compound & method & value [nm] \\
\hline
Cu3SbSe4 (I-42m, film): Largest lattice constant c reached when In replaces 2 to 10% of the Sb in Cu3SbSe4; c rises from 1.12843 nm undoped to between 1.12848 and 1.12876 nm & experiment & 1.1288 \\